The bandgap of PdSbSe is 0 eV, as it is metallic.

YPtSb is a narrow-gap material whose bandgap is approximately 0.16 eV.

How wide is the bandgap in InSb2S4Cl? It's around 1.8 eV.

USb is a metallic conductor, and has no bandgap.

Pb5Sb8S17 is a semiconductor. Its bandgap is about 1.5 eV.

SbTaO4 exhibits a bandgap of around 3.7 eV.